- Mn2CoSb (F-43m, polycrystal): unit cell (measured) a = 5.9 Å